YNi₂B₂C
Forbidden gap: 0 eV

Y₃GaS₆
Forbidden gap: 2.88 eV

YCoC
Forbidden gap: 0 eV

Ba₂YTaO₆
Forbidden gap: 4.6 eV